Experimental results

Q: What elastic constant C22 has been measured for AlHO2 (Pmn21)?
A: 295.4 GPa.